Another example is Li2HgSnSe4, with a band gap of around 1.93 eV.

SnS0.3Se0.7 exhibits a band gap of around 0.91 eV.

The valence and conduction bands of Tl2SnSe3 are separated by approximately 1.3 eV.

SnSe0.67S0.3I0.03 has a band gap of 0.97 eV.

Tl4SnSe4 has a 1.5 eV band gap.

For Ga2Sn2S5, E_g = 2.14 eV.

What is the band gap of Pb0.8Sn0.2S? It is around 1.22 eV.

The accepted value for the band gap of Sn3Se5S is 1.41 eV.

Ag8SnSe6 is a semiconductor with a band gap of about 0.82 eV.

La3Rh4Sn13 is metallic, so its band gap is 0 eV.